Experimental results

CdH8C6N2Cl2 (P21/m, 293 K) was studied experimentally, and its unit cell equals 11.86 Å³ per atom.

As measured, MoNCl3 (P-1) is found to have a unit cell of 24.49 Å³ per atom.

BaGdCuSe3 (Cmcm, 153 K) was studied experimentally, and its unit cell equals a = 4.184 Å, b = 13.893 Å, c = 10.669 Å, 25.84 Å³ per atom.

LaCrSb3 (Pbcm, powder, 295 K) was studied experimentally, and its unit cell equals a = 13.284 Å, b = 6.212 Å, c = 6.119 Å.

NbH5C3NCl5 (Pna21, 293 K) was studied experimentally, and its unit cell equals a = 13.627 Å, b = 10.111 Å, c = 7.926 Å, 18.20 Å³ per atom.

As measured, H7C6NO2 (R-3, 293 K) is found to have a unit cell of a = 25.273 Å, c = 5.26 Å, 10.10 Å³ per atom.

CuC5O2N3H5Cl (P21/c, 100 K) was studied experimentally, and its unit cell equals 11.16 Å³ per atom.

As measured, TePbO3 (C2/c) is found to have a unit cell of 17.79 Å³ per atom.

KRbC2 (Pnma, powder, 298 K) was studied experimentally, and its unit cell equals a = 8.086 Å, b = 5.218 Å, c = 9.584 Å.

As measured, Sr2ScFePO3 (P4/nmm) is found to have a unit cell of a = 4.016 Å.

As measured, BaTiS3 (P21, monoclinic low-temperature phase, P21 setting, 130 K) is found to have a unit cell of a = 13.431 Å, b = 5.82 Å.

C3H5O7N7 (Pc, 170 K) was studied experimentally, and its unit cell equals 9.97 Å³ per atom.

Rb2TeCl6 (Fm-3m) was studied experimentally, and its unit cell equals a = 10.221 Å, 29.66 Å³ per atom.

As measured, MnPH6NO5 (Pmn21, 295 K) is found to have a unit cell of a = 5.73 Å, b = 8.819 Å, c = 4.909 Å, 8.86 Å³ per atom.

C6H11AsF6N2 (P21/c, 298 K) was studied experimentally, and its unit cell equals a = 8.871 Å, b = 9.424 Å, c = 13.786 Å.

As measured, BaB2O4 (R3c, 298 K) is found to have a unit cell of a = 12.569 Å, c = 12.771 Å, 13.87 Å³ per atom.